SrHgSnS₄ is known to have a band gap of around 2.72 eV.

With a band gap of 1.6 eV, Cu₂HgGeS₄ is a semiconductor.

With a band gap of approximately 1.28 eV, HgTlS₂ is a semiconductor.

Hg₃Se₂Cl₂ exhibits a band gap of 3.2 eV.

$E_g$(KHgSbSe₃) = 1.85 eV.

The valence and conduction bands of Cs4HgSe4HO0.5 are separated by approximately 1.7 eV.